Zinc aluminum selenide is a wide-gap material. Its band gap is approximately 3.5 eV.

The conduction band of RbZn2BO3Cl2 lies around 6.26 eV above its valence band.

Zn3GaInS6 has a wider band gap (3.26 eV) than ZnGeGaN3 (3.03 eV).